Take the forbidden gap of NaK3Sn3Se8 to be 2.2 eV.

The forbidden gap of SnS0.83Se1.17 is approximately 1.53 eV.